Reported measurements

compound, source, unit cell
Ca2Mg5Si8O22F2 (C2/m), measured, 11.51 Å³ per atom
"LiNb0.3Ta0.7O3 (R3c, ferroelectric R3c, hexagonal setting, 300 K)", measured, "a = 5.151 Å, c = 13.799 Å"